composition	electronic permittivity (experimental)
Al0.41In0.05Ga0.54N (P63mc, in the basal plane)	4.8
RbMnF3 (Pm-3m)	2.1
Sb2Te3 (R-3m, in the basal plane)	51
CdS (P63mc)	5.2
BaO (Fm-3m)	3.8
NdGaO3 (Pnma, along a)	4
KCl (Fm-3m)	2.2
AlPO4 (P3121, along c)	2.4
LiGaO2 (Pna21, along a, by spectroscopic ellipsometry)	3
RbF (Fm-3m, 293 K)	1.9
MoO3 (Pnma, alpha (orthorhombic layered), along c)	5.8
In0.33Ga0.67N (P63mc, 300 K)	5.5
SnS2 (P-3m1, in the basal plane)	7.6
BiTeI (P3m1, in the basal plane)	19